How wide is the forbidden gap in CrVO₄? It's 2.6 eV. AgSbO₃ (ilmenite)'s forbidden gap is 2.4 eV. VOCl is characterized by a forbidden gap of 2.0 eV. How wide is the forbidden gap in Ca₃Ti₂O₇? It's approximately 3.94 eV. La₂O₃ has a 6.0 eV forbidden gap. Zn0.24Ga0.76N0.76O0.24 is characterized by a forbidden gap of 2.78 eV. The accepted value for the forbidden gap of NaAl(MoO₄)₂ is 4.5 eV. Another example is In(OH)₃, with a forbidden gap of about 5.15 eV. BiTaO₄ is a semiconductor whose forbidden gap is 2.7 eV. The forbidden gap in YInO₃ amounts to about 3.8 eV.